Q: What highest zone-centre phonon has been measured for GaSe (P-6m2, film, 2 layers)?
A: 308.8 cm⁻¹.

Q: What highest zone-centre phonon has been measured for Bi2Se3 (Pnma, orthorhombic Pnma (guanajuatite), 10 K)?
A: 170 cm⁻¹.

Q: What highest zone-centre phonon has been measured for TiPO4 (Cmcm, 295 K)?
A: 1138 cm⁻¹.

Task: give the experimental result for Ca2CuO2Cl2 (I4/mmm, powder).
Answer: highest zone-centre phonon 612.4 cm⁻¹

Task: give the experimental result for K2SiF6 (Fm-3m, powder, cubic).
Answer: highest zone-centre phonon 722 cm⁻¹

Q: What highest zone-centre phonon has been measured for LiNbZnO4 (P4122, powder)?
A: 816.1 cm⁻¹.

Q: What highest zone-centre phonon has been measured for URu2Si2 (I4/mmm, body-centred tetragonal, 300 K)?
A: 434 cm⁻¹.

Task: give the experimental result for CrGeTe3 (R-3, at 8 K, by Raman spectroscopy, on a single crystal).
Answer: highest zone-centre phonon 297 cm⁻¹

Task: give the experimental result for Mo0.91W0.09Te2 (P63/mmc, few layer, 2 layers, 2H, 300 K).
Answer: highest zone-centre phonon 289.3 cm⁻¹

Q: What highest zone-centre phonon has been measured for Mg0.73Fe0.27O (Fm-3m, 295 K)?
A: 384.5 cm⁻¹.

Q: What highest zone-centre phonon has been measured for TiNb2O7 (C2/m, powder, monoclinic Wadsley-Roth)?
A: 998.1 cm⁻¹.

Q: What highest zone-centre phonon has been measured for ZrS2 (P-3m1, 1T trigonal, 300 K)?
A: 334 cm⁻¹.

Task: give the experimental result for BeBr2 (Ibam, powder).
Answer: highest zone-centre phonon 585 cm⁻¹

Task: give the experimental result for NdSb (Fm-3m).
Answer: highest zone-centre phonon 136.3 cm⁻¹

Task: give the experimental result for CoCr2O4 (Fd-3m, 300 K).
Answer: highest zone-centre phonon 687.6 cm⁻¹

Q: What highest zone-centre phonon has been measured for KCdCO3F (P-6m2, powder)?
A: 1432 cm⁻¹.

Q: What highest zone-centre phonon has been measured for LiV2O5 (Pnma, orthorhombic layered)?
A: 989 cm⁻¹.

Q: What highest zone-centre phonon has been measured for Hf0.481Zr0.519SiO4 (I41/amd)?
A: 1014 cm⁻¹.

Q: What highest zone-centre phonon has been measured for ZnCr2O4 (Fd-3m, cubic spinel, 300 K)?
A: 688 cm⁻¹.

Task: give the experimental result for Bi0.74Sb1.26Te3 (R-3m, tetradymite-type quintuple-layer alloy, 300 K).
Answer: highest zone-centre phonon 153.2 cm⁻¹

Q: What highest zone-centre phonon has been measured for KNiF3 (Pm-3m, at room temperature, by infrared reflectivity)?
A: 448 cm⁻¹.

Q: What highest zone-centre phonon has been measured for K2La2Ti3O10 (I4/mmm, powder)?
A: 875 cm⁻¹.

Task: give the experimental result for HgSe (F-43m, 90 K).
Answer: highest zone-centre phonon 133 cm⁻¹

Task: give the experimental result for ZnWO4 (P2/c).
Answer: highest zone-centre phonon 906.9 cm⁻¹

Q: What highest zone-centre phonon has been measured for Ge (Fd-3m)?
A: 301 cm⁻¹.

Task: give the experimental result for SrCuO2 (Cmcm).
Answer: highest zone-centre phonon 580 cm⁻¹

Q: What highest zone-centre phonon has been measured for CuN4O10 (P21/m, monoclinic)?
A: 2280 cm⁻¹.